Values from experiment

LaP3O9 (C2221) by measurement -> Ce3+ Stokes shift 0.21 eV
Lu2Si2O7 (C2/m) by measurement -> Ce3+ Stokes shift 0.29 eV